Hg3TaF6 is a metal, with no forbidden gap. Another example is KNiF3, with a forbidden gap of 6.2 eV. The accepted value for the forbidden gap of BaMgF4 is 9.5 eV. What is the forbidden gap of Ag2F? It has none, as it is a metal. Ag2ZrF2(SeO3)2 has a forbidden gap of about 3.12 eV. Consider U3F12(H2O), which has a forbidden gap of 3.8 eV.